CuSnCrS₄ ($E_g$ = 0.9 eV) is a semiconductor.

NbSn₂ is metallic, so its bandgap is 0 eV.

The accepted value for the bandgap of Cu₂BaSnSe₂S₂ is 1.63 eV.

It takes 2.29 eV to lift an electron across the bandgap of Na₂Ga₂SnS₆.

The valence and conduction bands of Cs2SnCl5.11Br0.89 are separated by 4.42 eV.

CsSnIBr₂ is a semiconductor with a bandgap of about 1.65 eV.

HgSn has no bandgap: it is a metal.

For Sn₃Se₅S, $E_g$ = 1.41 eV.

Pb0.93Sn0.07Te's bandgap is around 0.16 eV.

Ba3Sn0.87Bi2.13Se8 is characterized by a bandgap of around 0.79 eV.